The band gap is 0.68 eV for GaAs0.25Sb0.75, 0 eV for scandium arsenide (ScAs), 2.83 eV for La3AsS5Br2 and 1.89 eV for K2SnAs2S6.